UTl3 has a band gap of 0 eV. It is a metal.

Tl2Sn2S5 has a band gap of 1.17 eV.

Ti5Ge3 is a metal (E_g = 0 eV).

What is the band gap of Cs2TiI2Br4? It is around 1.38 eV.

Consider Sr0.93La0.07TiO3, which has a band gap of 3.15 eV.

Another example is SnZr0.58Ti0.42Se3, with a band gap of around 0.78 eV.

Gd2Ti2O7 is a wide-gap material whose band gap is around 3.5 eV.

Take the band gap of ZnTiO3 to be 3.1 eV.

For Ti4MnBi2, the band gap is zero.

Ti3GaO is a metallic conductor, and has no band gap.